Experimental results

[lab-measured] Fe (Im-3m): Measured mean magnetic moment per atom (Fe and Pd averaged) of bcc Fe with 5.4 at.% Pd; the total, not a change; measuring temperature not stated: value = 2.2 muB per atom
[lab-measured] Fe3C (Pnma, polycrystal, 10 K): Average magnetic moment per atom at 10 K of Fe2CoC, which is cementite with one third of its Fe replaced by Co (the alloy's mean moment, not a change and not the Co atom's own moment): value = 1.23 muB per atom